Reported measurements

formula, source, unit cell
"C5H4O2 (C2/c, 150 K)", lab-measured, 9.2 Å³ per atom
K7NbS6O24 (R-3), lab-measured, "a = 15.11 Å, c = 9.25 Å, 16.0 Å³ per atom"
"BaHgGeSe4 (Ama2, 153 K)", lab-measured, "a = 11.26 Å, b = 11.03 Å, c = 6.68 Å, 29.6 Å³ per atom"
Sr3ZnRhO6 (R-3c), lab-measured, "a = 9.62 Å, c = 11.11 Å, 13.5 Å³ per atom"
Rb5Zr4F21 (P21), lab-measured, 16.8 Å³ per atom
"Tl3Bi3(PS4)4 (P21/c, 298 K)", lab-measured, "a = 20.82 Å, b = 13.23 Å, c = 22.2 Å"
Ti5Ni0.45Sb2.55 (I4/mcm), lab-measured, "a = 10.47 Å, c = 5.24 Å"
As3Ir (Im-3), lab-measured, "a = 8.47 Å, 19.0 Å³ per atom"
TiO2 (Pbca), lab-measured, "a = 5.14 Å, b = 9.18 Å, c = 5.45 Å, 10.7 Å³ per atom"
Cr3Cu2SbSe8 (Fd-3m), lab-measured, a = 10.49 Å
NaZn13 (Fm-3c), lab-measured, a = 12.27 Å
MgCu2V2O8 (P21/c), lab-measured, "a = 6.45 Å, b = 8.34 Å, c = 11.52 Å"
Mg2Co12P7 (P-6), lab-measured, "a = 9.01 Å, c = 3.5 Å, 11.7 Å³ per atom"
"Co1.5Ni1.5(PO4)2 (P21/c, 295 K)", lab-measured, b = 4.72 Å
"Na3GdMn3As3O15 (P63/m, 293 K)", lab-measured, "a = 11.09 Å, c = 5.95 Å, 12.7 Å³ per atom"
ErAg(WO4)2 (C2/m), lab-measured, "a = 9.86 Å, b = 10.67 Å, c = 7.2 Å"
Fe9Co10Ni (Im-3m), lab-measured, a = 2.85 Å
Cs4SnO4 (P21/c), lab-measured, 25.9 Å³ per atom
"Mg2Tb3Sb3O14 (R-3m, powder, tripod kagome, rhombohedral pyrochlore derivative, hexagonal setting, 300 K)", lab-measured, "a = 7.33 Å, c = 17.32 Å"
CsNbB2O6 (Pmn21), lab-measured, "a = 7.53 Å, b = 3.99 Å, c = 9.72 Å, 14.6 Å³ per atom"
Cs2LiVS4 (Fddd), lab-measured, "a = 5.83 Å, b = 13.61 Å, c = 24.18 Å, 30.0 Å³ per atom"
Ba3CeRu2O9 (P63/mmc), lab-measured, "a = 5.89 Å, c = 14.65 Å, 14.7 Å³ per atom"
"Tm5Pt2In4 (Pbam, polycrystal, 295 K)", lab-measured, "a = 17.89 Å, b = 7.92 Å, c = 3.58 Å"
"Li2ZnSnSe4 (Pc, powder)", lab-measured, b = 7.04 Å